Yb2AlSi2
Band gap: 0 eV

Ta3Al
Band gap: 0 eV

strontium aluminate (SrAl2O4)
Band gap: 6.5 eV

CuAlBrCl3
Band gap: 4.39 eV

(Al0.17Ga0.83)2O3
Band gap: 4.98 eV

gadolinium aluminum garnet (Gd3Al5O12)
Band gap: 5.87 eV

Os4Al13
Band gap: 0 eV

CeAl3Ni2
Band gap: 0 eV

lutetium aluminum garnet (Lu3Al5O12)
Band gap: 7.0 eV

Ho2Al3Si2
Band gap: 0 eV